The bandgap is 2.0 eV for CaNbO₂N, 0 eV for Nb₃Rh, 0 eV for Nb₂Pt and 0 eV for Nb₃Ir.